Values from experiment

composition & method & value [eV] \\
\hline
BaTiO3 (R3m): Photon energy at the peak of the sub-gap charge-transfer absorption band of dilute Rh4+ in Rh-doped BaTiO3 at low temperature (approximate; an optical transition energy of the dopant, not a thermal level or a change of the host gap) & experiment & 1.9 \\